Sr2NiTeO6
Band gap: 3.71 eV

Sr2ZnSn2OS6
Band gap: 3.52 eV

strontium sulfide (SrS)
Band gap: 4.1 eV

Sr2ZnMoO6
Band gap: 2.7 eV